Ga1.2In0.8O3 exhibits a band gap of around 3.82 eV.

Zn0.9Ga0.1N0.1O0.9 has a band gap of 2.82 eV.